C₂H₈CdI₂N₄S₂ is known to have a band gap of 3.83 eV.

Cr₇C₃ has no band gap: it is a metal.

Going from FeC₂(SN)₂ to C (diamond), the band gap rises from 3.2 eV to 5.47 eV.

Mo₂GaC is a metal ($E_g$ = 0 eV).

Rb₂PdC₂ is a semiconductor. Its band gap is 2.77 eV.

Al₅C₃N is known to have a band gap of around 2.2 eV.

Y₂I₂C₂ has no band gap: it is a metal.

It takes 3.0 eV to lift an electron across the band gap of SiC (α).

Consider K₂PdC₂, which has a band gap of 2.55 eV.